Pu₃S₄ has a 0.5 eV band gap. NdMo₆S₈ is metallic, so its band gap is 0 eV. The band gap of Cs₄GeP₄S₁₂ (3.1 eV) is narrower than that of Ba₂ZnS₃ (3.18 eV).